{"formula": "Al4Bi2O9 (Pbam, at 77 K, by ²⁰⁹Bi nuclear quadrupole resonance, on small single crystals, for Bi)", "source": "experimental", "field gradient asymmetry": 0.19}